[experimental] B2Mo (P6/mmm, powder): Zero-pressure bulk modulus of AlB2-type MoB2, from a third-order Birch-Murnaghan fit (pressure derivative 5) to its volume under compression up to 32.1 GPa: value = 317 GPa
[experimental] IrO2 (P42/mnm, powder): Pressure at which tetragonal rutile IrO2, compressed at room temperature, is first seen to distort to an orthorhombic (probably CaCl2-type) structure; it is still rutile at 14 GPa: value = 15 GPa